Measurements on BeH8N2F4 (Pnma, 200 K) yield a unit cell of a = 7.531 Å, b = 5.874 Å, c = 10.399 Å, 7.67 Å³ per atom. By experiment, one obtains for HfAl0.92Zn2.08 (Pm-3m) a unit cell of a = 4.037 Å.